Ba₃(VO₄)₂ has a 3.8 eV band gap.

Ag₂BaSiS₄ has a band gap of 2.2 eV.

BaCd₂P₂ and BaMg₃SiN₄ have band gaps of 1.46 and 4.0 eV, respectively.

With a band gap of around 3.09 eV, Ba₂V₂O₇ is a wide-gap material.

Ba1.724H2.447Cl has a band gap of 3.1 eV.

BaPb₃ is a metal, with no band gap.

The valence and conduction bands of Ba₂YGaTe₅ are separated by 1.08 eV.

BaNb₂O₆ is a wide-gap material with a band gap of around 3.77 eV.

The band gap of BaPtSi₃ is 0 eV, as it is metallic.